Laboratory data

| formula | value [kJ/kg], measured |
|---|---|
| N2 (P63/mmc, 35.6 K): Latent heat absorbed when orientationally ordered cubic alpha-N2 (Pa-3, also described as P2_13) turns into hexagonal beta-N2 (P6_3/mmc) at about 35.6 K and low pressure: H(beta) minus H(alpha) per kg of nitrogen, positive meaning the cubic phase lies lower | 8.2 |